Researchers measured Re7B3 (P63mc, hexagonal Th7Fe3-type, noncentrosymmetric, calorimetric) and found that its Debye temperature is 440 K.

Researchers measured Nb3Ga (Pm-3n, calorimetric) and found that its Debye temperature is 280 K.

Researchers measured Ca (Fm-3m) and found that its Debye temperature is 230 K.

Researchers measured Cu2ZnGeS4 (I-42m, polycrystal, elastic) and found that its Debye temperature is 340 K.